Bandgap
- silicon nitride: 5.05 eV
- Na2FeH4C5(N2O)3: 2.45 eV
- sodium nitrite (NaNO2): 3.14 eV
- trilithium nitride (Li3N): 2.2 eV
- C8H22N2O20: 4.01 eV
- Mn2As4H32S16N8: 2.31 eV